Ditellurium bromide has an energy gap of around 0.6 eV. It takes 0.7 eV to lift an electron across the energy gap of germanium(II) telluride. The valence and conduction bands of iron ditelluride are separated by approximately 0.92 eV. For CsZnHoTe₃, the energy gap is approximately 2.12 eV. What is the energy gap of beryllium telluride (BeTe)? It is approximately 2.8 eV. For samarium sesquitelluride (Sm₂Te₃), $E_g$ = 0.7 eV. The conduction band of zinc gallium telluride lies approximately 1.35 eV above its valence band. The accepted value for the energy gap of PbBi₄Te₇ is 0.2 eV. How wide is the energy gap in Bi0.6Sb1.4Te3? It's about 0.18 eV. Consider Li₂TiTeO₆, which has an energy gap of around 3.67 eV.